formula, source, value [A]
"ReO3 (Pm-3m, powder): Hexagonal lattice constant c of the P6322 polymorph of ReO3 (quenched from 8 GPa and 1173 K), at ambient pressure and room temperature; approximate value", experimental, 4.48
"LaNbO4 (C2/c, powder, 293 K): Longer tetrahedral (Nb,Sb)-O1 bond length, averaged over Nb and Sb on their shared site, in monoclinic LaNbO4 with 10% of Nb replaced by Sb, at 20 °C", experimental, 1.9049
"InTe (I4/mcm, powder, 80 K): Bond length from Se on a Te site to its two nearest, tetrahedrally coordinated In atoms, with 10% of the Te in InTe replaced by Se (uncertainty 0.004 A; the In-Te bond in pure InTe is 2.821 A by EXAFS)", experimental, 2.608
"TaC (Fm-3m, (001) face): Displacement of the second-layer Ta atoms of TaC(001) from their bulk positions along the surface normal (positive is outward, toward the vacuum)", experimental, 0
"SiO2 (P42/mnm, 297 K): Mean octahedral cation-O distance, averaged over Si and Al sites, in stishovite with about 1.9% of Si replaced by Al; it is 1.774 A in undoped stishovite, so Al lengthens it slightly", experimental, 1.777
"Al5Mo (P321): Lattice constant c of the trigonal intermediate-temperature form of MoAl5 (10 formula units per cell; reported in P3, with published coordinates of P321 symmetry)", experimental, 43.98
"LaRhO3 (Pnma, film, 12 nm): Out-of-plane pseudocubic lattice parameter of undoped LaRhO3 relaxed on LaAlO3, the x = 0 reference of a La1-xSrxRhO3 film series", experimental, 3.98
"LaB6 (Pm-3m, 300 K): Cubic lattice constant under 6.9 GPa of pressure, down from 4.1581 A at ambient pressure", experimental, 4.1086
"Sr3Ir2O7 (Ccce, film): Lattice constant along the long stacking axis (film normal) under biaxial, not uniaxial, compressive epitaxial strain of about -0.75% in the IrO2 planes (negative is compressive); expanded from the bulk 20.935 A that the source quotes; uncertainty 0.03 A", experimental, 21.03
"GaN (P63mc, film): Length of the basal Sc-N bonds (X-ray polarisation perpendicular to c) in wurtzite ScxGa1-xN at x = 0.059; the matching Ga-N bond in pure GaN is 1.947 A", experimental, 2.05
CdTe (F-43m): Ga-Te nearest-neighbour bond length for dilute Ga on the Cd site in CdTe (shorter than the host Cd-Te bond of 2.81 A), experimental, 2.64
"BN (F-43m, 295 K): Lattice constant of cubic BN at 295 K under a quasi-hydrostatic pressure of 19.9 GPa, down from 3.6152 Å at zero pressure", experimental, 3.5607
"Se (R-3m, powder, 295 K): Lattice constant c (hexagonal axes) of beta-Po-type Se at a pressure of 148 GPa, where it coexists with bcc Se", experimental, 2.6371
"MnTe (P63/mmc, powder, 250 K): Lattice constant c of antiferromagnetic MnTe at 250 K under 0.5 GPa hydrostatic pressure: 6.666 A, down from 6.685 A at ambient pressure and 250 K", experimental, 6.666
"CaGeO3 (P-1): Shortest cell edge (the length itself, not a change) of triclinic wollastonite-type Ca1-xSrxGeO3 with Sr on 10 to 15% of the Ca sites (exact x not stated), spread over all three Ca sites", experimental, 7.3
"BiI (C2/m, 135 K): Lattice constant b (chain axis) of alpha-Bi4I4 (C2/m, double-layer stacking) at 135 K; the same crystal as beta-Bi4I4 (C2/m, single-layer stacking) at 302 K has 4.4229 A, 0.009 A longer, thermal expansion included", experimental, 4.4142